Gallium orthophosphate (GaPO4) is an insulator whose band gap is 7.1 eV. BaGa2SiSe6 ($E_g$ = 2.88 eV) is a semiconductor.